| Crystal | Band gap (eV) |
|---|---|
| KCuCe2S6 | 1.8 |
| Ba3Fe2O5Cu2S2 | 1.03 |